Experimental results

formula	value (experimental) [cm-1]
AgTe3I (Pmna, 295 K): Wavenumber of the lower Te-Te ring-stretching Raman band at room temperature with one third of the Te replaced by Se (AgISeTe2); it is lowered from 170 cm-1 in pure AgTe3I	163
ScN (Fm-3m, film): Approximate position of the lower of two disorder-activated optical Raman peaks (local modes at the Ti and Sc sites, not zone-centre phonons) of rocksalt Sc0.81Ti0.19N (19% of Sc replaced by Ti); it rises with Ti content, to 560 cm-1 at 88% Ti	480
TaTe4 (P4/mcc, 295 K): Frequency of the lowest Eg Raman mode (Te-dominated) with all Ta replaced by Nb (x = 1 in Ta1-xNbxTe4), up smoothly from 80.4 cm-1 in TaTe4 (x = 0), at room temperature	87.2
LaVO4 (P21/c, powder): Position of the infrared V-O stretching peak assigned to nu1 in monoclinic La0.9Ca0.1VO4 (nominally 10% of La replaced by Ca); it is lower than the 880 cm-1 of undoped LaVO4 in the same work, and is one of several overlapping peaks in a broad band	874
Te (P3121): Far-infrared photoconductivity peak assigned to exciting a hole from the shallow Sb (or Bi) acceptor in Te, at zero field and liquid-helium temperature; much stronger in Sb-doped than in undoped crystals	11
ZrGeO4 (I41/a): Raman position of the lower Bg Ge-O bending band in ZrGeO4 with 10-15% Ti substituted on the Ge site; Ti lowers it from 406.5 cm-1 in the undoped crystal	401.3
MgCO3 (R-3c): Shift of the infrared-active carbonate asymmetric stretch (nu3, Eu) of magnesite between ambient pressure and a pressure of 6.2 GPa, not biaxial strain; positive means the frequency rises on compression	20
GaP (F-43m): Frequency of the vibrational gap mode of dilute 10B on a Ga site in GaP, lying between the host's acoustic and optical bands	284.5
InN (P63mc, film): E2(high) Raman frequency of an InN(0001) film under a compressive in-plane biaxial strain of -0.273% (tensile positive, relative to a = 3.5377 A). This is the frequency itself, not a shift; it rises with in-plane compression	491.8
GaP (F-43m, 300 K): Frequency of the highest of three GaP-like zone-centre TO modes seen in Ga1-xAlxP alloys (samples with x = 0.15 to 0.80); approximate, and only weakly dependent on x	377
GaSb (F-43m, film): frequency of the local vibrational mode of carbon on the Sb site	540
SiO2 (P3121): Frequency of the strongest A1 Raman line of alpha-quartz with 95.6% of Si replaced by Ge, at room temperature; down from 463.6 cm-1 in pure SiO2	442.6
CdCu2GeSe4 (I-42m, powder): Position of the higher of two extra Raman peaks that appear in tetragonal Cu2CdGeSe4 when a nominal 5% of the Se is replaced by S	361
Mg2SiO4 (Imma): Energy of the lower of two crystal-field (d-d, 5T2g to 5Eg) absorption bands of octahedral Fe2+ in wadsleyite with 20% of Mg replaced by Fe; a transition within the Fe ion, not the band gap	8902
BaF2 (Fm-3m, 300 K): Frequency of the lower of the two Raman modes of hexagonal P63/mmc (Ni2In-type) BaF2 at 15.5 GPa and 300 K (fluorite BaF2 has one Raman mode, at 240.9 cm-1 at ambient pressure)	101.1
HfN (Fm-3m): Position of the optical (nitrogen) Raman band, a phonon density-of-states peak, under 32 GPa of pressure; up from 521 cm-1 at 0 GPa	576
InAs (F-43m): Approximate frequency of the disorder-induced first-order Raman band that appears in InAs(1-x)P(x) when about half of the As is replaced by P (x near 0.5), attributed to the maximum of the longitudinal acoustic phonon density of states; a band position, not a shift	145
CdSe (F-43m, nanostructure, 0.9 nm, 77 K): Raman frequency of the Cd-S LO phonon with all the Se in CdSe replaced by S (pure CdS end member), up from 292.6 cm-1 at 30% S (0.9 nm nanoplatelets, 77 K)	298.8
CdTe (F-43m, film): Frequency of the MnTe-like LO phonon that appears above the CdTe-like optical band when 10% of the Cd is replaced by Mn (Cd0.9Mn0.1Te)	191
Al2O3 (R-3c, film): Frequency of the highest infrared-active Eu transverse optical phonon with all Al replaced by Ga, in corundum Ga2O3 (down from 633.6 cm-1 in pure sapphire)	568.5
CdTe (F-43m, 5 K): Frequency of the local vibrational mode of an isolated 16O atom replacing Te in CdTe (tetrahedral site, dilute limit), at 5 K	349.8
ZrN (Fm-3m): Frequency of the longitudinal acoustic band's Raman peak (phonon density-of-states maximum) under a pressure of 27 GPa, up from 232 cm-1 at 0.2 GPa	250
GeBi4Te7 (P-3m1): Frequency of the highest of three observed Raman modes under a pressure of 1.2 GPa; it moves to higher wavenumber as pressure rises	135